The band gap in KB3P2S10 amounts to 3.49 eV.

How wide is the band gap in iron germanium sulfide? It's 1.36 eV.

Chromium antimony trisulfide is a semiconductor. Its band gap is 0.9 eV.

It takes 3.26 eV to lift an electron across the band gap of Zn3GaInS6.

The valence and conduction bands of Cu3AsS4 are separated by around 1.24 eV.

The valence and conduction bands of strontium sulphide are separated by around 4.1 eV.